Ag0.5In0.5ZnS2's band gap is approximately 1.95 eV.

ZnFe₄CoO₈ exhibits a band gap of 1.31 eV.

Another example is ZnEuGeS₄, with a band gap of 2.26 eV.

Ba0.75Sr1.25ZnWO6 possesses a band gap of approximately 3.58 eV.